Measured properties

- CO2 (Pa-3, polycrystal, 96% dense): static permittivity (measured) 2.1
- HfSiO4 (I41/amd, powder): static permittivity (measured) 9.7
- GeO2 (P42/mnm, in the basal plane): static permittivity (measured) 14
- LiNbZnO4 (P4322, powder): static permittivity (measured) 16